For Cu2ZnSn0.5Si0.5S4, the band gap is approximately 1.7 eV.

Ni₃CuN is a metal, with no band gap.

CuGa0.75In0.25Se2 is a semiconductor. Its band gap is approximately 1.46 eV.

SrScCuS₃ is a semiconductor whose band gap is 2.24 eV.